CaCd2P2
Band-gap energy: 1.58 eV

BaCdGeS4
Band-gap energy: 2.58 eV

CdAs2
Band-gap energy: 1.0 eV

Cd4SiS6
Band-gap energy: 2.75 eV